The band gap of Nb3Sn is 0 eV, as it is metallic.

Sr2YNbO6 is a wide-gap material. Its band gap is 3.9 eV.

Nb4NiSi is metallic, so its band gap is 0 eV.

How wide is the band gap in ScNb(PbO3)2? It's 3.2 eV.

For Nb2SnC, the band gap is zero.

How wide is the band gap in NbCu3Se4? It's 2.14 eV.